Values from experiment

compound	unit cell (experimental)
Sn0.9Al0.1O2 (P42/mnm, nanostructure)	a = 4.731 Å, c = 3.174 Å
CsO (Immm)	a = 4.322 Å, b = 6.43 Å, c = 7.517 Å, 26.11 Å³ per atom
TbTiGe (P4/nmm)	a = 4.039 Å, c = 7.635 Å, 20.76 Å³ per atom
Li2Mn(SO4)2 (P21/c, powder)	a = 4.992 Å, b = 8.34 Å, c = 8.861 Å
VP (P63/mmc, powder)	a = 3.18 Å, c = 6.22 Å
SrFe2S2O (Pmmn, powder, 10 K)	b = 9.379 Å
Zr3O (P6322, powder)	a = 5.617 Å, c = 5.185 Å
Al0.68Sc0.32N (P63mc, film)	a = 3.274 Å, c = 4.973 Å